{"formula": "CuPt (R-3m): Slope with pressure of the chemical order-disorder transition temperature of CuPt (L1_1 atomic order to disordered alloy), almost linear up to 80 kbar; negative means the transition temperature falls as pressure rises (uncertainty 0.1 degC/kbar)", "source": "experimental", "value [degC/kbar]": -0.9}